How wide is the forbidden gap in KCuLa₂S₆? It's 2.4 eV.

For La₃WO₆Cl₃, the forbidden gap is 3.84 eV.

BaLa₂Ti₃O₁₀ is a wide-gap material with a forbidden gap of around 3.33 eV.

It takes about 1.89 eV to lift an electron across the forbidden gap of La₄Se₃O₄.

Take the forbidden gap of LaCrO₃ to be 3.21 eV.

With a forbidden gap of approximately 5.6 eV, LaLuO₃ is an insulator.